With a band gap of around 1.8 eV, BiMnVO₅ is a semiconductor.

BiSCl is a semiconductor whose band gap is 1.89 eV.

The band gap of Bi0.3Sb1.7Te3 (0.2 eV) is narrower than that of Cs3(Sb0.43Bi0.57)2Br9 (2.11 eV).

For Ba₂FeBiS₅, the band gap is 1.28 eV.

Ba₂BiInS₅ is a semiconductor with a band gap of around 1.55 eV.